Tungsten hemicarbide has a band gap of 0 eV. It is a metal. For OsW, the band gap is zero. The conduction band of NaLa(WO4)2 lies approximately 4.07 eV above its valence band. Be22W is a metallic conductor, and has no band gap. For Ba2WO5, Eg = 3.9 eV. It takes about 4.3 eV to lift an electron across the band gap of KY(WO4)2.